| Crystal | Band gap (eV) |
|---|---|
| Ta₂Ge | 0 |
| SrCaTa₂(NO₂)₂ | 2.35 |